The band gap is 1.59 eV for KCeSe4, 0 eV for cerium disilicide (CeSi2), 1.3 eV for CeTmS3, 3.2 eV for cerium dioxide, 0 eV for CeMg, 2.0 eV for CsCuCe2S6, 0 eV for cerium (Ce), 2.7 eV for CeTi2O6, 0 eV for CeRh2 and 2.0 eV for cerous sulfide.